Band gap
- InAs0.4Sb0.6: 0.1 eV
- Ba₂AlSbS₅: 2.57 eV
- Cs3Bi1.6Sb0.4Br9: 2.52 eV
- antimony sulphoiodide (SbSI): 1.84 eV